| Material | Forbidden gap (eV) |
|---|---|
| AgMo₆Se₈ | 0 |
| SrSe | 3.81 |